Table 3. Bandgap of some solids
Material	$E_g$ (eV)
TaGe1.5Si0.5	0
Cu2SiS3	2.56
B6Si	0.5
Y6Si2.5S14	2.4
Ba0.35Sr0.65Si2	1.15
PrSi2	0
Tl2SiS3	2.6
LuSi	0
Zr2Si	0
Ag2PbSiS4	1.87